Cu2Te is a semiconductor with a band gap of 1.04 eV. For SnSe0.9Te0.1, the band gap is 0.76 eV. What is the band gap of CsTe2O6? It is approximately 1.36 eV. Hg2GeTe4 is known to have a band gap of around 0.4 eV. For Ta3Pd3Te14, the band gap is zero. For ZnGaTe2, Eg = 1.2 eV. CaTe is known to have a band gap of about 4.1 eV. Pu2TeO2 is a semiconductor with a band gap of approximately 0.65 eV. CuTeCl is characterized by a band gap of 1.4 eV. The band gap in EuGa2Te4 amounts to around 1.1 eV.